| Crystal | Eg (eV) |
|---|---|
| PdSSe | 0.65 |
| Sr18Ge9O5S31 | 3.61 |
| KSnAsS5 | 2.11 |
| Zn0.1Cd0.9Te0.1S0.9 | 2.16 |